What is the bandgap of Cs2HgSn3S8? It is about 2.72 eV. It takes approximately 2.06 eV to lift an electron across the bandgap of BaScCuS3.